For Gd₃Sc₂Ga₃O₁₂, the energy gap is around 6.4 eV.

Discandium trisulfide (E_g = 2.8 eV) is a semiconductor.

With an energy gap of 2.4 eV, Sr₃Sc₂Ag₂Se₂O₅ is a semiconductor.

ScTlS₂ is a semiconductor with an energy gap of 1.51 eV.